According to lab measurements, EuO (Fm-3m) has a band gap of 1.15 eV. According to lab measurements, Hf0.97Cu0.03S2 (P-3m1, optical absorption edge, 295 K) has a band gap of 2.22 eV.